Table 4. Band gap of some solids
Material	Eg (eV)
CaMg2AlN3	3.54
ZnCaOS	3.7
calcium titanate	3.5
Ca2.5Sr0.5Ti2O7	3.9